Nb₂Ru₃ is a metal (E_g = 0 eV). It takes 3.7 eV to lift an electron across the bandgap of Cs₂Nb₄O₁₁. It takes approximately 3.64 eV to lift an electron across the bandgap of BaNbO(IO₃)₅. Triniobium aluminide is a metallic conductor, and has no bandgap. Ti₂Nb is a metal (E_g = 0 eV). NbMg₂ is a metal (E_g = 0 eV).